CaMo₆S₈ has no band gap: it is a metal. KBiP₂S₆ ($E_g$ = 2.3 eV) is a semiconductor.